formula, source, value [1]
"CaF2 (Fm-3m, powder): Ratio of the zero-pressure volume of cotunnite (Pnma) CaF2 to that of fluorite CaF2 (below 1: cotunnite is denser), extrapolated by a Birch-Murnaghan fit with K0' fixed at 4.7", lab-measured, 0.94
"NaCl (Fm-3m): Exponent c of the Simon equation (Tm/T0)^c = (P - P0)/(0.6 GPa) + 1 fitted to the measured melting curve of NaCl from ambient pressure to about 20 GPa, with T0 = 1073.6 K at ambient pressure P0; the melting point rises with pressure", lab-measured, 4.5